Table 8. Band gap of some solids
Material	$E_g$ (eV)
CaLa2Ti3O10	3.4
Ti5Ge3	0
PbHg3Ti4O12	2.12
Ti0.9375V0.0625O2	2.91
MgTi2(PO5)2	3.37
KTiNbO5	3.6